The accepted value for the band gap of Hg3AsSe4I is around 2.13 eV. It takes approximately 2.74 eV to lift an electron across the band gap of TlHgCl3. The conduction band of HgSO4 lies about 4.13 eV above its valence band. Cd4HgTe5 possesses a band gap of about 1.05 eV. Hg(CNO)2 (Eg = 4.4 eV) is a wide-gap material. Hg is a metal, with no band gap.